The bandgap is 0 eV for Mn₂Au, 1.75 eV for Cd0.89Mn0.11Te, 3.76 eV for Ca0.95Mn0.05MoO4, 0 eV for Co₂MnGe, 0.68 eV for EuMn₂P₂ and 3.6 eV for MnO.